Going from Cu₃Cd₂In₃S₈ to Sr₃Sc₂Cu₂Se₂O₅, the energy gap rises from 1.43 eV to 2.9 eV.

Cu₃Au is a metallic conductor, and has no energy gap.

CuAlBr₃Cl is a wide-gap material whose energy gap is 4.39 eV.

Cu₂BaSnSe₃S (Eg = 1.55 eV) is a semiconductor.

The energy gap in BaCuTeF amounts to around 2.3 eV.